BaCeCuS3 is a semiconductor. Its band gap is approximately 1.8 eV. CeFe2Ge2 is a metal ($E_g$ = 0 eV). CeCo2Si2 is a metal, with no band gap. Ce2Zn17 has no band gap: it is a metal. Ce2TeO2 is known to have a band gap of about 2.1 eV. The band gap of CeORuP is 0 eV, as it is metallic. CePtIn is a metal ($E_g$ = 0 eV). The band gap of CeCoGe3 is 0 eV, as it is metallic. Consider Ce2O3, which has a band gap of 2.4 eV. CeGa2 has no band gap: it is a metal.